Reported measurements

compound, source, unit cell
"C16H11ClO (P1, 100 K)", measured, 10.2 Å³ per atom
CeZn (Pm-3m), measured, "a = 3.7 Å, 25.3 Å³ per atom"
"KAlSi3O8 (I4/m, tetragonal hollandite, 300 K)", measured, "a = 9.31 Å, c = 2.72 Å"
LiAuI4 (P21/c), measured, "a = 7.1 Å, b = 4.34 Å"
"GdH2ClO2 (P21/m, 293 K)", measured, "a = 6.18 Å, b = 3.76 Å, c = 6.73 Å"
FeBr3 (R-3), measured, c = 18.38 Å
La2Rh5B4 (Fmmm), measured, "a = 5.51 Å, b = 9.96 Å, c = 11.34 Å"
"K2P2H4O7 (P21/c, 100 K)", measured, 13.1 Å³ per atom